| Compound | E_g (eV) |
|---|---|
| PuBe13 | 0 |
| KBe2BO3F2 | 8.43 |
| NpBe13 | 0 |
| Cd0.95Be0.05Te | 1.64 |